Table 2. Band-gap energy of some solids
Material	$E_g$ (eV)
La₂C₃	0
C₃₀H₃₈N₂O₂S₂	2.52
C₄H₄N₆O₅	2.45
MnC₂(SN)₂	4.2